| Material | Band gap (eV) |
|---|---|
| Ga0.8In1.2Se3 | 2.19 |
| tungsten(IV) selenide (WSe2) | 1.2 |
| Dy4O4Se3 | 1.32 |
| Bi1.5Sb0.5Te1.7Se1.3 | 0.24 |
| Ga2SeTe2 | 1.27 |
| BiCuSeO | 0.8 |